| Material | E_g (eV) |
|---|---|
| KGaGeSe₄ | 2.32 |
| KCu₃S₂ | 1.46 |
| KC₃ | 0 |
| Bi₂K | 0 |